La2Ni2In has an energy gap of 0 eV. It is a metal. Cu0.75Ni0.25 has an energy gap of 0 eV. It is a metal.